| composition | electronic permittivity, experimental |
|---|---|
| Cu2O (Pn-3m) | 6.46 |
| MnO (R-3m) | 4.85 |